The band gap in K2SrTa2O7 amounts to around 3.8 eV. KHgSbSe3 has a band gap of 1.85 eV. The band gap in K4Nb6O17 amounts to 3.3 eV. The valence and conduction bands of K3GeS3(OH)(H2O) are separated by 3.7 eV.